Band gap
- Ga: 0 eV
- Ga2Se1.2Te1.8: 1.3 eV